The conduction band of Cs2TiAg2S4 lies about 2.44 eV above its valence band. Ti3GaO is a metal, with no bandgap. The accepted value for the bandgap of Ti0.9688V0.0312O2 is around 3.22 eV. The accepted value for the bandgap of ZrTiO4 is around 3.65 eV. SrTiN2 is a semiconductor whose bandgap is 1.63 eV. Take the bandgap of CaTiO3 to be 3.5 eV. Ti2Nb is a metallic conductor, and has no bandgap. Ti5Si3 is metallic, so its bandgap is 0 eV. KTiNbO5 (E_g = 3.6 eV) is a wide-gap material. The valence and conduction bands of Bi4Ti3O12 are separated by about 3.1 eV.